Reported measurements

Task: give the experimental result for B11H2CCl11 (P-1, 100 K).
Answer: unit cell 17.9 Å³ per atom

Task: give the experimental result for CdH10S2N4O8 (P-1, 120 K).
Answer: unit cell 9.1 Å³ per atom

Q: What unit cell has been measured for H7C4N5O2 (P21/c, 153 K)?
A: 9.2 Å³ per atom.

Task: give the experimental result for Co2.6Al0.4O4 (Fd-3m).
Answer: unit cell a = 8.09 Å

Task: give the experimental result for V2O5 (Pmmn, powder, 12 K).
Answer: unit cell c = 4.33 Å

Q: What unit cell has been measured for C12H14CoN4O6 (P-1, 273 K)?
A: 9.9 Å³ per atom.

Q: What unit cell has been measured for NpAs2 (P4/nmm)?
A: a = 3.93 Å, c = 8.14 Å, 20.9 Å³ per atom.

Q: What unit cell has been measured for La0.8Sr0.2TiO3 (Pnma)?
A: a = 5.57 Å.

Q: What unit cell has been measured for Bi2Te3 (R-3m, powder)?
A: a = 4.38 Å.

Task: give the experimental result for TiCu2Te3 (C2/m).
Answer: unit cell 23.3 Å³ per atom

Task: give the experimental result for NaTaGeO5 (P21/c, 98 K).
Answer: unit cell 12.8 Å³ per atom

Task: give the experimental result for Rb2Ti2O5 (C2/m, monoclinic layered K2Ti2O5-type, 150 K).
Answer: unit cell a = 11.35 Å, b = 3.82 Å, c = 6.97 Å

Task: give the experimental result for Al9Co2 (P21/c).
Answer: unit cell b = 6.29 Å

Q: What unit cell has been measured for Na2In2SiS6 (Cc, 293 K)?
A: 24.4 Å³ per atom.

Q: What unit cell has been measured for La0.7Pb0.3MnO3 (R-3c)?
A: a = 5.5 Å, c = 13.33 Å.

Task: give the experimental result for C8H8OS2 (P-1, 123 K).
Answer: unit cell 10.6 Å³ per atom

Task: give the experimental result for Cs2TlAgBr6 (Fm-3m).
Answer: unit cell a = 11.08 Å

Q: What unit cell has been measured for Sn0.736In0.2Pd3.068 (Pm-3m)?
A: a = 3.99 Å.

Task: give the experimental result for Co2MnGe (Fm-3m).
Answer: unit cell a = 5.75 Å

Q: What unit cell has been measured for C8H7ClNO (P-1, 273 K)?
A: 10.3 Å³ per atom.

Q: What unit cell has been measured for PdRhO2 (R-3m, 295 K)?
A: c = 18.1 Å.

Q: What unit cell has been measured for Cs2UCl4O2 (Cm)?
A: 29.6 Å³ per atom.

Q: What unit cell has been measured for BaPdGe3 (I4mm)?
A: c = 10.37 Å.

Q: What unit cell has been measured for Zn0.84Ni0.18Pt0.98 (P4/mmm, nanostructure)?
A: c = 3.48 Å.

Q: What unit cell has been measured for Ta0.247Hf0.75Nb0.00275W0.00025C0.97 (Fm-3m)?
A: a = 4.59 Å.

Task: give the experimental result for Cr2GaC (P63/mmc, film).
Answer: unit cell a = 2.9 Å, c = 12.62 Å

Q: What unit cell has been measured for Yb5Au3 (I4/mcm)?
A: a = 7.79 Å, c = 14.26 Å, 27.1 Å³ per atom.

Q: What unit cell has been measured for KAsF6 (R-3, 291 K)?
A: a = 7.35 Å, c = 7.27 Å, 14.2 Å³ per atom.

Task: give the experimental result for Nb2P0.19As0.81C (P63/mmc, 293 K).
Answer: unit cell a = 3.31 Å, c = 11.86 Å

Task: give the experimental result for Zn0.61Mn0.45Fe1.94O4 (Fd-3m, cubic spinel).
Answer: unit cell a = 8.47 Å

Q: What unit cell has been measured for Pr3Si2S8I (C2/c)?
A: 23.6 Å³ per atom.

Q: What unit cell has been measured for CsPr2CuSe4 (Cmcm, 293 K)?
A: c = 14.66 Å.